The bandgap of KCa2Fe4As4F2 is 0 eV, as it is metallic. The accepted value for the bandgap of CaAs3 is 0.17 eV.